Another example is triniobium octachloride (Nb3Cl8), with a bandgap of approximately 1.12 eV. Nb5GaSn2 is metallic, so its bandgap is 0 eV. Niobium dioxide fluoride's bandgap is about 3.2 eV. Nb2Ru3 is a metallic conductor, and has no bandgap. NbNi2Sn is a metallic conductor, and has no bandgap. GaNb4Se8 has a 0.12 eV bandgap. Copper(II) niobate is known to have a bandgap of approximately 1.9 eV. What is the bandgap of NbMo6S8? It has none, as it is a metal. Niobium monoarsenide (NbAs) is metallic, so its bandgap is 0 eV. Bi2GaNbO7 possesses a bandgap of about 2.75 eV.